Measured properties

compound & method & value [meV/kbar] \\
\hline
InN (P63mc): Hydrostatic pressure coefficient dEg/dP of the band gap of InN (positive: the gap widens under compression) & experiment & 3 \\
SnS (Pnma, 295 K): Pressure coefficient dE/dP of the direct gap of SnS for light polarized along the authors' in-plane a axis, under pressure up to 40 kbar rather than biaxial strain; negative means compression narrows the gap & experiment & -8.3 \\
Ge0.936Sn0.064 (Fd-3m, diamond-type random alloy, 300 K): effective absorption edge from alpha squared extrapolation, mixed Gamma-L character & experiment & 10.4 \\
TiSe2 (P-3m1): Pressure derivative dEg/dP of the band gap of TiSe2 with 30% of Ti replaced by Hf (Hf0.3Ti0.7Se2, gap 104 meV at ambient pressure); negative means the gap narrows under pressure & experiment & -6 \\
GaAgSe2 (I-42d, 77 K): Linear hydrostatic pressure coefficient of the band-edge exciton emission of AgGaSe2 (1.798 eV at ambient pressure) at 77 K, taken as dEg/dP of the band gap, fitted up to about 50 kbar (positive: the gap widens under pressure) & experiment & 3.8 \\
Bi2S3 (Pnma, 290 K): Hydrostatic pressure coefficient of the second direct optical transition E2 of Bi2S3 (about 1.39 eV at 4.46 kbar, above the fundamental gap, assigned to a deeper valence band to conduction band transition at the zone centre) at 290 K, from a linear fit below 20 kbar; negative means the energy falls under compression (hydrostatic, not uniaxial) & experiment & -7.1 \\
GaCuSe2 (I-42d): Hydrostatic pressure coefficient dEg/dP of the direct band gap of chalcopyrite CuGaSe2 (positive: the gap widens under compression) & experiment & 5 \\
Si (Fd-3m): Hydrostatic-pressure coefficient dEg/dP of the fundamental indirect band gap of bulk crystalline Si; negative means the gap narrows under compression (±0.06) & experiment & -1.41 \\
CdTe (F-43m, film): Hydrostatic pressure coefficient of the indium DX level in In-doped CdTe relative to the conduction band edge (negative means the level falls towards and below the edge as pressure rises) & experiment & -10 \\
ZnSe (F-43m, film, 6 K): Linear hydrostatic pressure coefficient dE/dP of the acceptor-bound exciton emission, which follows the direct band gap of ZnSe, at 6 K and pressures up to about 10 kbar (positive: the gap widens under compression) & experiment & 6.7 \\
CsBr (Pm-3m, 9 K): Initial rise with hydrostatic pressure of the energy of the lowest exciton-polariton (A, Br 4p valence band to the s-like conduction band, about 6.965 eV), near zero pressure at 9 K; positive means a shift to higher energy (approximate value) & experiment & 16 \\
CdTe (F-43m, film): Hydrostatic pressure coefficient of the indium DX donor level in CdTe relative to the conduction band edge (negative: the level, 110 meV above the edge at ambient pressure, moves down towards and into the gap under compression) & experiment & -10 \\
CdTe (F-43m, film, zincblende, biaxially strained, 14 K): heavy-hole transition, linear fit 0-20 kbar & experiment & 7.17 \\